Band gap
- CsZr0.5W1.5O6: 3.5 eV
- CsTaGeS5: 1.99 eV
- caesium sodium bismuth chloride: 3.42 eV
- KHfCuSe3: 1.3 eV
- gadolinium cuprate (Gd2CuO4): 1.41 eV
- UCu2Sn: 0 eV
- Cu0.675Ga0.62Ge0.365S2: 2.24 eV
- Cu2BaGeS4: 2.49 eV
- Cu0.88Ag0.1InTe2: 0.96 eV
- Cu2PbO2: 1.7 eV